Cerium dialuminide has a gap of 0 eV. It is a metal. CeAlPd is a metal, with no gap.